Mg2Ge0.4Si0.6 has a 0.75 eV band gap. The band gap in Sr2MnGe2O7 amounts to about 3.5 eV.